The valence and conduction bands of Ba₂YGaTe₅ are separated by 1.08 eV. BaY₂NiO₅ is a semiconductor. Its energy gap is approximately 2.3 eV. The accepted value for the energy gap of Ba3Sn0.87Bi2.13Se8 is 0.79 eV. The energy gap in Ba₂As₂Se₅ amounts to 1.45 eV. Ba₂B₅O₉Cl is characterized by an energy gap of 6.56 eV. BaFe₂Al₉ is metallic, so its energy gap is 0 eV. Ba₂Si₅N₈ has a 4.43 eV energy gap. The valence and conduction bands of barium disilicide (BaSi₂) are separated by about 1.3 eV. The valence and conduction bands of Ba₄Ge₃S₉Cl₂ are separated by 2.91 eV. For Ba₄SiSb₂Se₁₁, $E_g$ = 1.43 eV.